Cs2TiBr6 (Fm-3m, powder) was studied experimentally, and its unit cell equals a = 10.69 Å. As measured, Cs2CdSn3Se8 (P212121, 293 K) is found to have a unit cell of a = 7.93 Å, b = 12.73 Å, c = 18.54 Å, 33.4 Å³ per atom. YbMgPd (Pnma) was studied experimentally, and its unit cell equals a = 7.29 Å, b = 4.24 Å, c = 8.51 Å, 21.9 Å³ per atom. As measured, Rb2H2SeCl4O2 (Cmc21, 296 K) is found to have a unit cell of a = 10.34 Å, b = 10.12 Å, c = 9.16 Å, 21.8 Å³ per atom. FeS (P4/nmm) was studied experimentally, and its unit cell equals a = 3.67 Å, c = 5.03 Å, 17.0 Å³ per atom. As measured, NaH3SO5 (Cc) is found to have a unit cell of a = 7.8 Å, b = 7.79 Å, c = 8.23 Å. As measured, C3H7O7N (P21/c, 100 K) is found to have a unit cell of 8.8 Å³ per atom. As measured, HgMoO4 (C2/c) is found to have a unit cell of 13.6 Å³ per atom. In6Ge2PtO9 (Fm-3m) was studied experimentally, and its unit cell equals a = 10.06 Å. As measured, NiBr2 (R-3m) is found to have a unit cell of c = 18.41 Å. As measured, SbS2NF6 (C2/m, 183.2 K) is found to have a unit cell of a = 9.74 Å, b = 6.64 Å, c = 5.33 Å. As measured, MgZn7O8 (P63mc, 298 K) is found to have a unit cell of a = 3.25 Å, c = 5.2 Å. As measured, CdNi3N (Pm-3m, powder) is found to have a unit cell of a = 3.85 Å. As measured, GdH7C2SO8 (P-1, 293 K) is found to have a unit cell of 9.4 Å³ per atom. Ba8Al2IrO14 (C2/m, monoclinic C2/m, 293 K) was studied experimentally, and its unit cell equals a = 19.84 Å, b = 5.97 Å, c = 7.61 Å. As measured, KPd2O3 (R-3m, 293 K) is found to have a unit cell of a = 6.07 Å, c = 18.78 Å, 16.7 Å³ per atom. As measured, SrVF5 (P21/c) is found to have a unit cell of 13.5 Å³ per atom. PaH8N2F7 (P21/c, 100 K) was studied experimentally, and its unit cell equals 9.2 Å³ per atom. LiNiPO4 (Pnma, powder) was studied experimentally, and its unit cell equals a = 10.04 Å, b = 5.86 Å, c = 4.68 Å. Cs2TiCl6 (Fm-3m) was studied experimentally, and its unit cell equals a = 10.24 Å. As measured, Sr2RhTaO6 (I4/m, powder) is found to have a unit cell of a = 5.61 Å. K2CuP2O7 (P-421m, 100 K) was studied experimentally, and its unit cell equals a = 8.06 Å, c = 5.46 Å, 14.8 Å³ per atom. BaSO4 (Pnma) was studied experimentally, and its unit cell equals a = 8.88 Å, b = 5.45 Å, c = 7.15 Å, 14.4 Å³ per atom. As measured, GdPH5CO7 (P-1, 296 K) is found to have a unit cell of 10.8 Å³ per atom. As measured, C6H4O2NCl (P21/c, 298 K) is found to have a unit cell of 12.0 Å³ per atom. As measured, K3CrC6N6 (P-1) is found to have a unit cell of 18.9 Å³ per atom. As measured, VNbTaTiMo (Im-3m) is found to have a unit cell of a = 3.21 Å. As measured, Sr3MgGeN4 (Pnna) is found to have a unit cell of a = 5.94 Å, b = 10.32 Å, c = 9.62 Å, 16.4 Å³ per atom. As measured, NaCNO (R3m) is found to have a unit cell of a = 3.58 Å, c = 15.1 Å, 13.9 Å³ per atom. BaYFe2O5 (Pmma) was studied experimentally, and its unit cell equals a = 8.03 Å, b = 3.84 Å, c = 7.53 Å, 12.9 Å³ per atom. CsBr (Pm-3m, 298 K) was studied experimentally, and its unit cell equals a = 4.3 Å. ErNiAl4Ge2 (R-3m, polycrystal) was studied experimentally, and its unit cell equals a = 4.07 Å, c = 30.72 Å.